NbC has a bandgap of 0 eV. It is a metal.

C6H6 is known to have a bandgap of 8.0 eV.